What is the bandgap of CaTa₄O₁₁? It is around 4.4 eV.

CaFe₂O₄ is known to have a bandgap of 1.9 eV.